Lu0.5Tm0.5VO4's forbidden gap is 3.66 eV. The conduction band of lutetium orthovanadate lies around 3.8 eV above its valence band. For Sb4Br2O5, the forbidden gap is about 3.4 eV. The forbidden gap of lithium iridate (Li2IrO3) is about 0.34 eV. How wide is the forbidden gap in strontium magnesium molybdenum oxide (Sr2MgMoO6)? It's about 2.7 eV. Ba2Mg(BO2)6 has a forbidden gap of 6.97 eV. Zn0.24Ga0.76N0.76O0.24 has a 2.78 eV forbidden gap. The forbidden gap of barium dititanate (BaTi2O5) is 3.4 eV. GaFeO3 has a forbidden gap of about 2.7 eV. Co(SbO3)2 (Eg = 1.82 eV) is a semiconductor.